Measured properties

composition, source, unit cell
"GaCoH24C6N6F6 (P6322, 293 K)", measured, "a = 8.959 Å, c = 9.545 Å, 7.54 Å³ per atom"
YTe (Fm-3m), measured, "a = 6.114 Å, 28.57 Å³ per atom"
Na2AlSi3HO9 (P-1), measured, 12.48 Å³ per atom
"Eu2GeSe4 (P21, 295 K)", measured, "a = 6.922 Å, b = 7.054 Å, c = 8.367 Å"
"C14H10Cl4FeS9 (P-1, 296 K)", measured, 15.59 Å³ per atom
Sr2CeIrO6 (P21/c), measured, 14.07 Å³ per atom
TlP5 (Pmc21), measured, "a = 6.465 Å, b = 6.925 Å, c = 12.118 Å, 22.60 Å³ per atom"
"Ni3Ge (Pm-3m, polycrystal)", measured, a = 3.574 Å
"C10H2KO8S4 (P-1, 293 K)", measured, 13.72 Å³ per atom
Eu3Pd2 (R-3), measured, "a = 9.204 Å, c = 17.384 Å, 28.34 Å³ per atom"
Ba3BiCl3O3 (Pnma), measured, "a = 7.049 Å, b = 11.994 Å, c = 12.089 Å, 25.55 Å³ per atom"
"CeIn7Pt2 (I4/mmm, 173 K)", measured, "a = 4.599 Å, c = 21.58 Å"
"H5C5N2Cl (P21/c, 100 K)", measured, 10.39 Å³ per atom
"K3Nd(VO4)2 (P21/m, 301 K)", measured, "a = 7.552 Å, b = 5.917 Å, c = 9.913 Å"
"Cd0.95Mn0.05Te (F-43m, zinc blende)", measured, a = 6.477 Å
"NbH16C6NCl6 (P21/c, 100 K)", measured, 12.63 Å³ per atom
Hf1.95V0.06Ge0.99 (I4/mcm), measured, "a = 6.589 Å, c = 5.303 Å"
"C3H10N3Cl (Fddd, 100 K)", measured, "a = 6.757 Å, b = 15.732 Å, c = 23.364 Å, 9.13 Å³ per atom"
LaSiIr (P213), measured, "a = 6.363 Å, 21.47 Å³ per atom"
Na3InBi2 (P21/c), measured, 30.25 Å³ per atom
EuPO4 (P21/c), measured, 11.73 Å³ per atom
"Zn0.2Co2.8O4 (Fd-3m, nanostructure)", measured, a = 8.09 Å
MnSbSe2Br (Pnma), measured, "a = 10.005 Å, b = 3.972 Å, c = 12.871 Å"
"C11H5BrF2 (P-1, 150 K)", measured, 11.58 Å³ per atom
CeTlPd (P-62m), measured, "a = 7.84 Å, c = 3.963 Å, 23.44 Å³ per atom"
NaTmO2 (Fm-3m), measured, a = 4.743 Å
"ScS (Fm-3m, powder)", measured, a = 5.192 Å
"C6H6ON4 (P21/c, 293 K)", measured, 10.72 Å³ per atom
U2Co2Sn (P4/mbm), measured, c = 3.606 Å
Mg0.9775Li0.0225 (P63/mmc), measured, "a = 3.208 Å, c = 5.205 Å"
"C7H5NO5 (P-1, 298 K)", measured, 10.21 Å³ per atom
Ni0.52Pd0.48 (Fm-3m), measured, a = 3.73 Å